MgTe is a wide-gap material with a forbidden gap of 3.5 eV. CoTeO₄ exhibits a forbidden gap of 2.42 eV. Te₃Cl₂ has a forbidden gap of about 1.52 eV. The forbidden gap of CuTeBr is 1.4 eV. How wide is the forbidden gap in Zn₃Pb₃TeP₂O₁₄? It's around 4.9 eV. Cu0.75Ag0.2InTe2 has a forbidden gap of 0.93 eV.